PtSc
Band gap: 0 eV

RhSc
Band gap: 0 eV

ScV0.2P0.8O4
Band gap: 4.18 eV

ScCuCa0.01O2
Band gap: 3.91 eV